Researchers measured Zn5TeSe4 (F-43m, 200 nm) and found that its unit cell is a = 5.79 Å.
Researchers measured Zr(WO4)2 (P213, powder, 298 K) and found that its unit cell is a = 9.15 Å.
When Mn3CoGe (P213, powder, 295 K) is measured, the unit cell is a = 6.4 Å.
When Co2P (Pnma) is measured, the unit cell is a = 5.67 Å, b = 3.52 Å, c = 6.64 Å, 11.0 Å³ per atom.
When HoFe4P12 (Im-3, powder) is measured, the unit cell is a = 7.79 Å.
Researchers measured BaAuP (P63/mmc) and found that its unit cell is a = 4.41 Å, c = 9 Å.
When Th2Si3Ni (P6/mmm) is measured, the unit cell is a = 4.03 Å, c = 4.19 Å.
Researchers measured Sn0.925Mn0.075O2 (P42/mnm) and found that its unit cell is a = 4.73 Å, c = 3.18 Å.
When Sr3SbFe3Si2O14 (P321, powder, 295 K) is measured, the unit cell is a = 8.29 Å, c = 5.14 Å.
Researchers measured Na2SiH12O9 (P21) and found that its unit cell is 8.8 Å³ per atom.
When CsEu(FeAs)4 (P4/mmm, powder, 295 K) is measured, the unit cell is a = 3.9 Å, c = 13.63 Å.
Researchers measured KNdW2O8 (C2/m) and found that its unit cell is 13.9 Å³ per atom.
Researchers measured VIn2O5 (Pnma) and found that its unit cell is a = 7.23 Å, b = 3.47 Å, c = 14.82 Å, 11.6 Å³ per atom.
Researchers measured Sr2YbRuO6 (P21/c, powder, 100 K) and found that its unit cell is b = 5.74 Å.
When C3BrF2 (P21/c, 120 K) is measured, the unit cell is 15.9 Å³ per atom.
When CaV3O7 (Pnma, 175 K) is measured, the unit cell is a = 10.42 Å, b = 10.37 Å, c = 5.29 Å, 13.0 Å³ per atom.
When H12C6S2O3 (P21/c, 293 K) is measured, the unit cell is 9.5 Å³ per atom.
When Sn4Pd (Aea2) is measured, the unit cell is a = 6.39 Å, b = 6.44 Å, c = 11.45 Å, 23.6 Å³ per atom.
Researchers measured Al2SiO5 (P-1) and found that its unit cell is 9.1 Å³ per atom.
When Ca(BeAs)2 (P-3m1, powder) is measured, the unit cell is c = 6.81 Å.
Researchers measured KNO3 (R3m, 123 K) and found that its unit cell is a = 5.43 Å, c = 8.83 Å, 15.0 Å³ per atom.
Researchers measured Cs4IrO4 (C2/m) and found that its unit cell is b = 6.72 Å, c = 6.6 Å.
Researchers measured Ti0.2Hf0.8NiSn (F-43m) and found that its unit cell is a = 6.07 Å.
When Sb2S3 (Pnma, 293 K) is measured, the unit cell is a = 11.31 Å, b = 3.84 Å, c = 11.23 Å, 24.4 Å³ per atom.
When H3C4O2F3 (P21/c, 190 K) is measured, the unit cell is 11.2 Å³ per atom.
Researchers measured Fe3N (P6322) and found that its unit cell is a = 4.67 Å, c = 4.36 Å, 10.3 Å³ per atom.
When LiMn3Mg2O8 (Fd-3m) is measured, the unit cell is a = 8.28 Å.
Researchers measured ZrNi5 (F-43m, powder) and found that its unit cell is a = 6.71 Å.
Researchers measured Ir3W (P63/mmc) and found that its unit cell is a = 5.5 Å, c = 4.39 Å.
Researchers measured Nd2GeB2O8 (Pbcn, 293 K) and found that its unit cell is a = 13.7 Å, b = 4.48 Å, c = 9.46 Å, 11.2 Å³ per atom.
When Ni0.559Au0.441 (Fm-3m, nanostructure) is measured, the unit cell is a = 3.82 Å.
When La4S3N2 (Pnnm) is measured, the unit cell is a = 6.42 Å, b = 15.81 Å, c = 4.1 Å.